Experimental results

In the laboratory, KUH3SO8 (P21/c, 293 K) shows a unit cell of 12.3 Å³ per atom. According to lab measurements, Mg2P2O7 (P21/c, 296 K) has a unit cell of 10.8 Å³ per atom. In the laboratory, V2Cu3PbCl2O8 (Ibam) shows a unit cell of a = 9.01 Å, b = 11.05 Å, c = 9.35 Å, 14.5 Å³ per atom. In the laboratory, Sr8Mn3N9 (P21/c, 293 K) shows a unit cell of 18.4 Å³ per atom. In the laboratory, CeRh2Sn2 (P4/nmm, polycrystal) shows a unit cell of a = 4.47 Å. According to lab measurements, NaSe2 (I-42d) has a unit cell of a = 10.19 Å, c = 12.22 Å, 26.4 Å³ per atom. According to lab measurements, TlPd3 (I4/mmm) has a unit cell of a = 4.15 Å, c = 7.5 Å, 16.1 Å³ per atom. In the laboratory, PrMnO3 (Pnma, 295 K) shows a unit cell of b = 7.58 Å. According to lab measurements, ScCuGe (P-62m, powder) has a unit cell of a = 6.52 Å. In the laboratory, CdBiS2Br (C2/m, 293.15 K) shows a unit cell of a = 12.98 Å. According to lab measurements, OsSe2 (Pa-3) has a unit cell of a = 5.93 Å, 17.4 Å³ per atom. In the laboratory, CuH4C3SN3 (P21/c, 296 K) shows a unit cell of 10.4 Å³ per atom. In the laboratory, C4H4N2O3 (P-1, 150 K) shows a unit cell of a = 4.62 Å, b = 7.05 Å, c = 7.35 Å. According to lab measurements, CdCN2 (R-3m) has a unit cell of a = 3.53 Å, c = 14.55 Å, 13.1 Å³ per atom. In the laboratory, TbMnAsO (P4/nmm) shows a unit cell of a = 3.98 Å, c = 8.74 Å. In the laboratory, LiCaCoF6 (P-31c, powder) shows a unit cell of c = 9.78 Å. According to lab measurements, AgC6O3NH6S (P21/c, 293 K) has a unit cell of 10.7 Å³ per atom. According to lab measurements, ScCoGe (Pnma, powder) has a unit cell of a = 6.48 Å. In the laboratory, SbO2 (Pnna) shows a unit cell of a = 5.42 Å, b = 11.76 Å, c = 4.8 Å, 12.8 Å³ per atom. In the laboratory, NbB2 (P6/mmm, powder, 300 K) shows a unit cell of a = 3.11 Å, c = 3.27 Å. In the laboratory, C20H16CdN6O4 (P21/c, 293 K) shows a unit cell of 9.9 Å³ per atom. In the laboratory, ZrMnP (Pnma, orthorhombic TiNiSi-type, Pnma setting, 293 K) shows a unit cell of a = 6.42 Å, b = 3.65 Å, c = 7.51 Å. According to lab measurements, H12PdC5N2Cl2 (Pnma, 120 K) has a unit cell of a = 11.06 Å, b = 8.14 Å, c = 9.4 Å, 9.6 Å³ per atom. In the laboratory, Rb1.48Mg0.74Ti7.26O16 (I4/m, 301 K) shows a unit cell of a = 10.2 Å, c = 2.97 Å.